Table 7. Band gap of some solids
Material	E_g (eV)
TlInSe2	1.21
Cu0.8Ag0.2In5S8	1.34
NaIn0.9Fe0.1O2	2.8
Ga0.878In0.122As0.113Sb0.887	0.58
In2Se3 (R3m)	1.35
BaIn2O4	2.8